Values from experiment

- La2NiO4 (Cmce): unit cell (measured) a = 5.45 Å, b = 12.512 Å, c = 5.527 Å, 13.46 Å³ per atom
- C12H16FeN2O8 (C2/m, 293 K): unit cell (measured) 9.48 Å³ per atom